The conduction band of Cu3YS3 lies 1.78 eV above its valence band.

CuIn3Se5 and KCu3S2 have energy gaps of 1.21 and 1.46 eV, respectively.

Cu7GeSe5I exhibits an energy gap of 1.37 eV.

Another example is CuB2O4, with an energy gap of approximately 4.0 eV.

SrCuSF (E_g = 3.1 eV) is a wide-gap material.